Some typical values of the gap are 0 eV for Pd₃Sn₂, 1.97 eV for BaPd(IO₃)₄, 0 eV for UPd₂Ga and 0 eV for Te₂Pd.